Ba2As2S4.8Se0.2 is a semiconductor. Its band gap is about 1.92 eV.

For CuIr₂S₄, $E_g$ = 0.15 eV.

Another example is HgBi₂S₄, with a band gap of around 1.41 eV.

LiBa₂GaS₄ is a wide-gap material with a band gap of 3.54 eV.

$E_g$(CdGa₂S₄) = 3.44 eV.

Cu0.635Ga0.62Ge0.375S2 is characterized by a band gap of 2.29 eV.

The conduction band of CuInS1.2Se0.8 lies 1.16 eV above its valence band.

The band gap in SrY₂S₄ amounts to approximately 3.1 eV.

Nd₄(GeS₄)₃ has a band gap of about 2.62 eV.

The band gap of Al₂S₃ is 4.1 eV.